Task: give the experimental result for TbCoC2 (Amm2, polycrystal).
Answer: unit cell a = 3.575 Å, b = 4.519 Å, c = 6.049 Å

Task: give the experimental result for TiS (P63/mmc).
Answer: unit cell a = 3.299 Å, c = 6.38 Å

Q: What unit cell has been measured for BaMnO3 (R-3m, ceramic, 15R rhombohedral perovskite polytype, 300 K)?
A: c = 35.326 Å.

Q: What unit cell has been measured for Ho2Ge2O7 (P41212)?
A: c = 12.381 Å.

Q: What unit cell has been measured for CuC2O2N9H5 (P21/c, 296 K)?
A: 11.02 Å³ per atom.

Task: give the experimental result for Be2SiO4 (R-3).
Answer: unit cell a = 12.47 Å, c = 8.25 Å, 8.82 Å³ per atom

Q: What unit cell has been measured for TlFe2S3 (Cmcm)?
A: a = 9.083 Å, b = 10.754 Å, c = 5.412 Å, 22.03 Å³ per atom.

Task: give the experimental result for LaNiSb3 (Pbcm, 298 K).
Answer: unit cell a = 13.097 Å, b = 6.14 Å, c = 12.127 Å, 24.38 Å³ per atom

Q: What unit cell has been measured for TaNbVTiAl0.2 (Im-3m, BCC solid solution)?
A: a = 3.236 Å.

Q: What unit cell has been measured for Bi6Br7 (Pnnm)?
A: a = 15.622 Å, b = 23.852 Å, c = 9.139 Å, 32.74 Å³ per atom.

Q: What unit cell has been measured for C10H8Cl2CuN2 (C2/c, 293 K)?
A: 11.10 Å³ per atom.

Q: What unit cell has been measured for ZnTeC3H10N2 (Pbcm)?
A: a = 9.997 Å, b = 6.997 Å, c = 10.332 Å.

Task: give the experimental result for SmNi4P2 (Pnnm).
Answer: unit cell a = 10.759 Å, b = 14.185 Å, c = 3.744 Å, 13.60 Å³ per atom

Q: What unit cell has been measured for K2CuSO4Cl2 (Pnma, orthorhombic Pnma, Pnma setting)?
A: a = 7.73 Å, b = 6.08 Å, c = 16.29 Å.

Q: What unit cell has been measured for H12C5INO (P21/c, 173 K)?
A: 9.55 Å³ per atom.

Task: give the experimental result for LiP (P21/c).
Answer: unit cell 15.58 Å³ per atom